The band-gap energy is 2.07 eV for Na0.2K0.8AsSe2 and 1.63 eV for Ba2GaSe4.